The valence and conduction bands of Ti0.99Sn0.01O2 are separated by approximately 3.32 eV.

What is the bandgap of Pb0.93Sn0.07Te? It is 0.16 eV.

Cadmium tin arsenide (CdSnAs2) is characterized by a bandgap of approximately 0.26 eV.

For ZrNi2Sn, the bandgap is zero.